Ti₇₅Nb₂₅ is a metal, with no bandgap. For Ti0.9688V0.0312O2, $E_g$ = 3.22 eV.